| Compound | $E_g$ (eV) |
|---|---|
| CsCuPSe₃ | 2.44 |
| Nb₅Se₄ | 0 |
| SnS1.4Se0.6 | 1.65 |
| hafnium diselenide (HfSe₂) | 1.13 |
| ZnSe0.5Te0.5 | 2.3 |
| Ba₂CoO₂Ag₂Se₂ | 1.49 |
| Fe0.17ZrSe2 | 0.43 |
| mercury indium selenide (HgIn₂Se₄) | 1.45 |
| In0.4Ga1.6HgSe4 | 1.99 |
| Li₂Cd₃(SeO₃)₄ | 4.88 |